B4Rh4Th has a band gap of 0 eV. It is a metal.

The band gap of CeRh2Si2 is 0 eV, as it is metallic.